Experiments find that BaBe2ZnB2(O3F)2 (P-3, 293 K) has a unit cell of a = 4.6 Å, c = 7.704 Å.
Experiment gives C16H11N3 (P-1, 293 K) a unit cell of 9.89 Å³ per atom.
Experiment gives Li2Be2H4NF7 (Pnma, 293 K) a unit cell of a = 10.024 Å, b = 12.288 Å, c = 4.937 Å, 9.50 Å³ per atom.
Experiments find that AgIn5Te8 (P-42m, powder) has a unit cell of a = 6.195 Å, c = 12.419 Å.
Experiment gives Te2Os (Pa-3) a unit cell of a = 6.397 Å, 21.81 Å³ per atom.
Experiments find that Sr2CoClO3 (P4/nmm) has a unit cell of a = 3.903 Å, c = 14.309 Å, 15.57 Å³ per atom.
Experiment gives ZrSi0.5As0.7Te0.8 (P4/nmm) a unit cell of a = 3.812 Å, c = 8.398 Å.
Experiments find that TbVO4 (I41/amd, tetragonal zircon) has a unit cell of a = 7.183 Å, c = 6.331 Å.
Experiment gives PbCu(SeO4)(OH)2 (P21/m, linarite-type monoclinic, P21/m setting, 110 K) a unit cell of a = 4.748 Å.
Experiments find that Lu3Se4O12F (P63, 273 K) has a unit cell of a = 9.883 Å, c = 7.066 Å, 14.94 Å³ per atom.
Experiments find that La4Ni3O8 (I4/mmm, powder, 15 K) has a unit cell of a = 3.963 Å, c = 26.037 Å.
Experiment gives LaC2 (I4/mmm) a unit cell of a = 3.934 Å, c = 6.572 Å, 16.95 Å³ per atom.